LaORuP is a metal (E_g = 0 eV).

Rb3Ti3P5O20 is a wide-gap material with a band gap of about 3.54 eV.

Cu3PS3Se exhibits a band gap of approximately 2.06 eV.

The band gap of Ag6Ge10P12 (0.76 eV) is narrower than that of lithium zinc phosphide (LiZnP) (2.04 eV).

V2PO5 is a narrow-gap material. Its band gap is 0.48 eV.

Sodium thiophosphate exhibits a band gap of 4.05 eV.

With a band gap of about 1.99 eV, Li3InP2 is a semiconductor.

Nb2P5 is a metallic conductor, and has no band gap.

The valence and conduction bands of InAs0.76P0.24 are separated by 0.61 eV.